Band gap
- Ga2Se0.3Te2.7: 1.15 eV
- Pb₂GeSe₄: 1.42 eV
- AgIn₅Se₈: 1.1 eV
- Na0.2K0.8AsSe2: 2.07 eV
- Ga0.2In1.8Se3: 1.98 eV
- TlGaSn₂Se₆: 1.86 eV
- Cd₃Se₃O₁₀: 4.39 eV
- Tl₄SiSe₄: 1.7 eV
- Ba₃SiSe₅: 2.58 eV
- Ba₂InSbSe₅: 1.92 eV